Consider Ag2SrGeS4, which has a forbidden gap of 1.73 eV. RuS1.96 is characterized by a forbidden gap of 1.38 eV. SnSe0.87S0.1I0.03 is a semiconductor whose forbidden gap is approximately 0.93 eV. AgTlS2 is a semiconductor. Its forbidden gap is approximately 1.1 eV.